Laboratory data

formula, source, value [A]
SiO2 (P3221): Lattice constant c of alpha-quartz under 1.97 GPa of hydrostatic compression; it shrinks from 5.40427 A at ambient pressure, experimental, 5.3407
SiO2 (P3221): Lattice constant a of alpha-quartz under 19.01 GPa of hydrostatic compression; it shrinks from 4.9147 A at ambient pressure, experimental, 4.437
"Fe2O3 (R-3c): Hexagonal lattice constant c of hematite at a quasi-hydrostatic pressure of 25.3 GPa, down from 13.7477 A at ambient pressure", experimental, 13.199
Pt (Fm-3m): Change of the second-to-third layer spacing from the bulk value at the clean (1x2) missing-row reconstructed Pt(110) surface (negative: contraction; uncertainty 0.08 A), experimental, -0.11
"Bi2TeSe2 (R-3m, powder): Lattice constant a (hexagonal axes) of rhombohedral Bi2Se2Te compressed to 10.7 GPa, where the monoclinic C2/m phase first appears", experimental, 3.9983
"Pd (Fm-3m, nanostructure): Nearest-neighbour Pd-Fe bond length in fcc Pd nanoparticles with 25 at.% Fe in solid solution; shorter than the Pd-Pd distance of 2.76 A in the same sample and in Fe-free Pd particles", experimental, 2.62
"LaNbO4 (C2/c, powder, 293 K): Shorter tetrahedral (Nb,Sb)-O2 bond length, averaged over Nb and Sb on their shared site, in monoclinic LaNbO4 with 25% of Nb replaced by Sb, at 20 °C", experimental, 1.8541
"Mo (Im-3m): Fe-Mo first-neighbour distance around substitutional Fe in ion-implanted bcc Mo (about 2.5 at.% Fe at peak, annealed at 700 C, with about 30% of the neighbouring sites vacant and some Fe clustering); the Mo-Mo distance in pure Mo is 2.725 A", experimental, 2.71